For Sr₃GeOSe₄, the forbidden gap is 3.52 eV.

With a forbidden gap of 2.7 eV, Sr₂ZnMoO₆ is a semiconductor.

Sr is a metal ($E_g$ = 0 eV).

Li₂SrTa₂O₇ ($E_g$ = 3.9 eV) is a wide-gap material.

SrSnO₃ is known to have a forbidden gap of around 4.16 eV.

Sr0.95Ti0.995Cu0.005O3 possesses a forbidden gap of around 3.3 eV.

The forbidden gap in SrO amounts to 5.8 eV.

$E_g$(Na₂Ga₂SnS₆) = 2.29 eV.

TlSn₂I₅ exhibits a forbidden gap of 2.14 eV.

Nb₃Sn is a metal, with no forbidden gap.